For Y2FeC4, the energy gap is zero.

For yttrium iron garnet, the energy gap is 2.8 eV.

The energy gap of KBiFe2O5 (1.6 eV) is narrower than that of GeFe2O4 (2.3 eV).

Er2Fe3Si5 is metallic, so its energy gap is 0 eV.

The valence and conduction bands of Ba2FeSbS5 are separated by 0.95 eV.

The energy gap is 2.3 eV in NaFe(WO4)2, against 1.18 eV in FeSi4P4.

The energy gap of CuFe2Ge2 is 0 eV, as it is metallic.

Consider LaBiFe2O6, which has an energy gap of 2.17 eV.